| Compound | Band-gap energy (eV) |
|---|---|
| indium trihydroxide (In(OH)3) | 5.15 |
| Ba1.764H2.529I | 3.1 |
| La(OH)SO4 | 5.18 |
| C16H24Cl4CuN2 | 2.53 |
| SiHO0.14 | 2.47 |
| dihydrogen monoxide | 7.4 |